RuAsS is characterized by an energy gap of 1.2 eV. PrZnAsO ($E_g$ = 1.9 eV) is a semiconductor. Zirconium monoarsenide has no energy gap: it is a metal. V₃As is a metal, with no energy gap.